Experimental results

- Al2O3 (C2/m, powder): Mean cation-oxygen bond length at the 6-fold (octahedral) site, averaged over Al and Ga, in monoclinic Al1.3Ga0.7O3 (35% of Al replaced by Ga); it lengthens with Ga content, to 2.005 A at 90% Ga: value (experimental) 1.944 A
- Ce (Fm-3m): Lattice constant c of monoclinic alpha''-Ce at 56 kbar, in the two-atom body-centred (I2/m) cell, not the later four-atom C2/m cell: value (experimental) 3.169 A
- Sb (R-3m, powder, 295 K): Lattice constant c (hexagonal axes) under a hydrostatic pressure of 2.22 GPa; the value itself, not a change: value (experimental) 10.924 A
- GaAs (F-43m, film): End point at x = 1 (hypothetical zincblende GaBi) of the straight line fitted to the strain-free lattice constant of GaAs1-xBix measured for x up to 0.048; the lattice expands as Bi replaces As: value (experimental) 6.23 A
- SrTiO3 (Pm-3m, film): Largest cubic lattice constant in a set of N-doped SrTiO3 films with 1-3% N relative to O (0.030-0.089 N per formula unit), expanded from 3.905 A in undoped bulk; anion vacancies and substrate strain in the thinner films also contribute: value (experimental) 3.919 A
- AgI (P63mc): Cubic lattice constant of zinc blende (gamma, F-43m) AgI at ambient conditions, against a = 4.592 A and c = 7.510 A for wurtzite (beta) AgI: value (experimental) 6.495 A
- CoPdO2 (R-3m, along c, 300 K): Lattice constant c (hexagonal axes) under 9.9 GPa of hydrostatic pressure at room temperature, down about 0.9% from 17.768 A at ambient pressure: value (experimental) 17.604 A
- NbN (P63mc, powder): Lattice constant a of NbN in the hexagonal epsilon phase (P63/mmc, four formula units per cell) at ambient conditions; the value of that phase itself, not a difference from wurtzite: value (experimental) 2.9599 A
- Ta5Si3 (I4/mcm): Lattice constant c of Ta5Si3 in its low-temperature tetragonal Cr5B3-type form (I4/mcm): value (experimental) 11.87 A
- MgB2 (P6/mmm, powder, 298 K): In-plane lattice constant a of the (0001) MgB2/AlB2 superlattice with one Mg plane alternating with one Al plane (n = 1, ordered MgAlB4), at 298 K: value (experimental) 3.0471 A
- V2O3 (R-3c): V-V distance across the shared octahedral edge lying in the monoclinic a-c plane in the antiferromagnetic insulating state (below about 155 K), lengthened from 2.882 A in the paramagnetic corundum metal: value (experimental) 2.987 A
- SrSiO3 (Pm-3m, 298 K): Cubic lattice constant a of perovskite SrSiO3 compressed to a pressure of 37.8 GPa, at 298 K: value (experimental) 3.5034 A
- MgF2 (P42/mnm): Lattice constant b at ambient conditions of the alpha-PbO2-type (Pbcn) phase made from rutile-type MgF2 at high pressure and temperature: value (experimental) 5.555 A
- In3S4 (Fd-3m, powder): Tetrahedral In-S bond length in the spinel Fe0.85In2.1S4, with Fe on the octahedral sites only; unchanged within error from the 2.46 Å of Fe-free In2.67S4: value (experimental) 2.457 A
- ZrO2 (Fm-3m): Lattice constant b of ZrO2 in the monoclinic P21/c structure at room temperature (the length itself, not a difference). The matching four-formula-unit fluorite cell has an edge of 5.09 A when high-temperature data are extrapolated to 0 K: value (experimental) 5.21 A
- WO3 (P21/c): Measured lattice constant a of the high-temperature monoclinic P21/c phase of WO3 (about 720-800 degC), which turns into P4/ncc on heating: value (experimental) 5.27 A
- LiFeAs (P4/nmm, powder, 6.5 K): Lattice constant a of LiFeAs at 6.5 K in its observed state without magnetic order (no magnetic Bragg scattering, no structural distortion); the value itself, not a change: value (experimental) 3.7698 A
- FeSe (P63/mmc, (Pnma setting, 300 K): Lattice constant c (Pnma setting) of FeSe in the orthorhombic MnP-type structure, a distortion of the NiAs-type (P63/mmc) one, at 8.1 GPa and 300 K; the value itself, not a difference: value (experimental) 5.952 A
- AsI3 (R-3, powder): Lattice constant c (hexagonal axes) of rhombohedral AsI3 compressed by a nominally hydrostatic pressure of 101.6 kbar, down from 21.415 A at ambient pressure: value (experimental) 18.121 A
- InTe (I4/mcm, powder, 80 K): Distance from Ga to the four metal atoms lying perpendicular to c (third shell, uncertainty 0.028 A) in In0.8Ga0.2Te at 80 K; Ga sits on the tetrahedral In(1) site, not the 10-fold In(2) site: value (experimental) 4.272 A
- Ni (Fm-3m, polycrystal): Ru-Ni nearest-neighbour distance around substitutional Ru in fcc Ni with 0.2 at.% Ru (uncertainty 0.005 A; longer than the Ni-Ni distance of pure Ni): value (experimental) 2.505 A
- CdO (Fm-3m, powder, 295 K): Nearest-neighbour Cd-O distance in pure CdO, the x = 0 reference of a Cd1-xCaxO series, at room temperature: value (experimental) 2.347 A
- RuO2 (P42/mnm): Lattice constant c of rutile RuO2 under a quasi-hydrostatic pressure of 1.0 GPa at room temperature (the value itself, not a change): value (experimental) 3.1062 A
- YBi2ClO4 (P4/mmm, powder): Mean (Y,Cd)-O bond length (8-fold site) in Bi2Y0.8Cd0.2O4Cl, where Cd replaces 20% of the Y (not Bi); longer than the 2.3662 A of undoped Bi2YO4Cl: value (experimental) 2.3729 A